CdTm2S4 is a semiconductor with a band gap of about 2.4 eV. Rb2AgPS4's band gap is around 2.6 eV. KInSn2S6 has a wider band gap (2.17 eV) than Cu2GeS3 (1.59 eV). Mn3As2H26S8N10 possesses a band gap of 2.46 eV. The band gap of RbZnAgS2 is 2.05 eV.